$E_g$(KMnCuTe2) = 0.95 eV. The gap of Yb(MnSb)2 (0.4 eV) is narrower than that of Sr2Ti0.6Mn0.4O4 (1.8 eV). Li2SrMn2N2 is metallic, so its gap is 0 eV. The gap of Cu2MnGeS4 is 2.21 eV. Mn2Ga2S5 is a semiconductor with a gap of about 1.58 eV.